NaBiMo1.5W0.5O8 is a wide-gap material with an energy gap of around 3.13 eV.

For dimanganese boride, the energy gap is zero.

MnTa4S8 is a metallic conductor, and has no energy gap.

What is the energy gap of MnFeCoGe? It has none, as it is a metal.